Table 2. Bandgap of some solids
Material	$E_g$ (eV)
Sr₃B₆Rh₈	0
LuRh₂	0